AgGaSnSe₄ is a semiconductor with a band gap of 1.7 eV. The valence and conduction bands of CsSnCl₃ are separated by about 2.8 eV. The band gap of Pb0.97Sn0.03Se (0.24 eV) is narrower than that of SnS₂ (2.2 eV). K₂Cu₂Sn₂Se₆ has a 1.04 eV band gap. How wide is the band gap in CdSnSBr₂? It's about 2.72 eV.